Lu₃Al₅O₁₂
Forbidden gap: 7.0 eV

MnCr₂O₄
Forbidden gap: 2.5 eV

K₄Nb₆O₁₇
Forbidden gap: 3.3 eV

Sr₂Sb₂Se₃O₂
Forbidden gap: 1.72 eV